Consider NaInS1.5Se0.5, which has a band gap of 2.89 eV. Sr₂InO₃CuSe has a band gap of 1.88 eV. Take the band gap of Na₃In₂P₃ to be 1.27 eV. For Bi₂InNbO₇, the band gap is about 2.7 eV. In(PO₃)₃ exhibits a band gap of approximately 5.6 eV. The valence and conduction bands of AgInSe₂ are separated by 1.23 eV.